Forbidden gap
- Cu3BiS3: 1.2 eV
- RbCuZrS3: 1.44 eV
- Ba3In2O5Cu2S1.5Se0.5: 1.65 eV
- Cu0.75Ag0.2InTe2: 0.93 eV
- EuCu2SnSe4: 1.55 eV
- Cu6PS5Cl: 2.22 eV
- Cu3O4V: 1.17 eV
- NbCu3Se4: 2.14 eV
- ScCuS2: 2.05 eV
- Li3CuO3: 0.88 eV